| Compound | E_g (eV) |
|---|---|
| Al2SiO5 | 9.4 |
| IrSi3As3 | 1.2 |
| SmOCl | 4.74 |
| SmZnAsO | 1.9 |
| Sm4Se3O4 | 1.9 |
| Sm | 0 |
| CuSm3GeS7 | 2.29 |
| SmNbO4 | 4.95 |
| Sm2Ti2S2O5 | 2.0 |
| Cs2SnCl4.86Br1.14 | 4.03 |